Reported measurements

compound, source, value [GPa]
"BaClF (P4/nmm, powder): Resistance of the cell volume to pressure: zero-pressure isothermal bulk modulus -V dP/dV, from a Murnaghan fit (B' = 5.2) to room-temperature volumes up to about 21 GPa", measured, 45
"AuI (P42/ncm, powder, 295 K): Pressure at which tetragonal AuI begins a first-order transition to a denser, tentatively monoclinic phase on compression at room temperature; the transition is complete at 3.8 GPa (pressure without a medium, not biaxial strain)", measured, 1.5
"ZnO (P63mc, polycrystal, 300 K): Isothermal bulk modulus after the change from wurtzite to rocksalt: the rocksalt phase's own value at 300 K and zero pressure (B' fixed at 3.54; 191 GPa if the expansivity is held constant in the fit)", measured, 201
"Na (Fm-3m, fcc to cI16): fcc to cI16", measured, 103
"Si (Fd-3m, powder): Zero-pressure bulk modulus of Si after the change from the diamond structure to R8 (Si-XII, R-3), from an equation of state of the phase under pressure: 96 ± 5 GPa. This is the modulus of the R8 phase itself, not a difference; it is slightly below the 101.5 GPa that the same table lists for diamond Si from separate work", measured, 96
"V (Im-3m, 300 K): Zero-pressure bulk modulus K0 = -V dP/dV of vanadium, from an AP2 equation-of-state fit to room-temperature volumes up to 118 GPa (K' = 3.58, V0 fixed at 13.82 A^3 per atom; the fit spans the bcc phase and its slight rhombohedral distortion above 40 GPa, with no volume jump)", measured, 158.9
B2Mo (P6/mmm): Pressure at which rhombohedral (R-3m) MoB2 begins to transform into AlB2-type (P6/mmm) MoB2 on compression at room temperature; the change is nearly complete at 90 GPa, measured, 65
"LaMnPO (P4/nmm, powder): Pressure at which tetragonal (ZrCuSiAs-type) LaMnPO transforms on compression to an orthorhombic structure", measured, 16
LaTe (Fm-3m): Pressure at which LaTe transforms on compression from the rock-salt (B1) to the CsCl-type (B2) structure (approximate), measured, 7
"MoTe2 (Pmn21, orthorhombic Td to monoclinic 1T'): Td to 1T', complete disappearance of Td at low temperature", measured, 1.2
"ReO3 (Pm-3m, powder): Pressure above which the rhombohedral R-3c phase of ReO3 first appears on room-temperature compression (sequence Pm-3m to Im-3 to R-3c); it coexists with Im-3 up to 16 GPa", measured, 10
"CrB2 (P6/mmm): Approximate pressure at which the axial ratio c/a of CrB2, above 1 at ambient pressure, falls below 1, because c shrinks faster than a under compression, with no change of crystal structure", measured, 30
"Cu12Sb4S13 (I-43m, powder, low-temperature insulating phase to metallic phase): nonmagnetic insulator to metal ground state, approximate", measured, 1
"Bi2Se3 (R-3m, powder): Zero-pressure bulk modulus B0 = -V dP/dV describing the shrinkage of the rhombohedral cell under hydrostatic pressure up to about 10 GPa, from a Birch-Murnaghan fit with B0' = 2.9 (uncertainty 8 GPa), room temperature", measured, 53
"TaN (P-62m): Zero-pressure bulk modulus K0 = -V dP/dV, from a third-order Birch-Murnaghan fit of the volume's fall with pressure (with K0' = 4.7)", measured, 288
"Cs2AgBiBr6 (Fm-3m, powder): Pressure at which the cubic Fm-3m phase is first seen to turn tetragonal on compression, from splitting of the (400) diffraction peak; the average structure is still cubic at 2.1 GPa", measured, 2.4
"MgNi3C (Pm-3m, powder): Zero-pressure bulk modulus B0 = -V dP/dV from a Birch-Murnaghan fit (with B0' = 9.8) to the cell volume under compression up to 32 GPa at room temperature, over which the crystal stays cubic", measured, 156.9
"Sn (Im-3m, polycrystal, 295 K): Pressure at which bcc Sn begins to transform to hcp on compression at room temperature in helium, the most hydrostatic medium used, judged from a very weak hcp 101 reflection at the run's highest pressure", measured, 177
"CuSbS2 (Pnma): Axial modulus K0c for shortening of the c axis (14.51 A) of Pnma CuSbS2 under hydrostatic pressure up to 10.7 GPa, third-order Birch-Murnaghan fit with K' = 15; volume-like convention, so the zero-pressure linear compressibility is 1/(3 K0c)", measured, 33
"BaTi(SiO3)3 (P-6c2): Axial modulus Kc of the c axis under hydrostatic pressure from 0 to 4.1 GPa, defined as one third of the inverse linear compressibility, so c shrinks as d(ln c)/dP = -1/(3 Kc) at zero pressure", measured, 143.3
"TiOBr (Pmmn, powder, ambient-pressure Pmmn phase to high-pressure phase, 300 K): structural transition from Pmmn to unidentified high-pressure structure, coincident with metallization", measured, 14